Experimental results

GdRh3C (Pm-3m, powder, cubic perovskite) | experimental | saturation moment per atom 1.402 μB
SmN (Fm-3m, film, rock salt (NaCl)) | experimental | saturation moment per atom 0.015 μB